Table 2. Bandgap of some solids
Material	Eg (eV)
Tl₂SnTe₅	0.25
Pb0.8Sn0.2S	1.22